Ba2Si5N8 is a wide-gap material. Its band gap is about 4.43 eV. What is the band gap of Ba2SnS5? It is around 2.38 eV. K2BaSnS4 is known to have a band gap of 3.09 eV. With a band gap of about 2.58 eV, Ba3SiSe5 is a semiconductor.